{"formula": "Ru2FeSn (Fm-3m, powder, 15 K)", "source": "experimental", "unit cell": "a = 6.186 Å"}
{"formula": "LaAu (Pnma, 295 K)", "source": "experimental", "unit cell": "a = 7.605 Å"}
{"formula": "Ba2As2Se5 (P21, monoclinic Ba2As2Se5 type, 293 K)", "source": "experimental", "unit cell": "a = 9.476 Å, b = 12.36 Å, c = 10.042 Å"}
{"formula": "BaNbO3 (Pm-3m)", "source": "experimental", "unit cell": "a = 4.039 Å, 13.18 Å³ per atom"}